Some typical values of the bandgap are 2.5 eV for cobalt chromite (CoCr2O4), 0.17 eV for cobalt diantimonide (CoSb2), 0 eV for CoBi and 0 eV for Co2Sc.